The band gap of Ti3Bi is 0 eV, as it is metallic. The band gap of Bi2Ga4O9 is about 2.75 eV. BiSCl is a semiconductor with a band gap of 1.89 eV. The band gap in PbBi4Te7 amounts to 0.2 eV. The accepted value for the band gap of BiSI is 1.63 eV. BiLa has no band gap: it is a metal.